GeP (E_g = 0.9 eV) is a semiconductor.

How wide is the energy gap in Cu6Ge6O24H12? It's 3.76 eV.